Band gap
- lanthanum tungsten nitride: 1.2 eV
- Ni(CN)2: 2.0 eV
- CoC2(SN)2: 3.2 eV
- C24H26N2O2S2: 2.74 eV
- thorium nitride fluoride (ThNF): 3.0 eV
- zinc cyanamide: 4.32 eV
- SnC2(SN)2: 3.37 eV
- BaMg3SiN4: 4.0 eV
- strontium tantalum oxynitride (SrTaO2N): 2.1 eV
- Ca5Sb2(NH)2: 1.88 eV